The band gap is 2.24 eV for Sr₂FeGe₂S₆O, 2.15 eV for Gd₂FeSbO₇, 2.5 eV for FeCr₂O₄ and 0 eV for FeGe.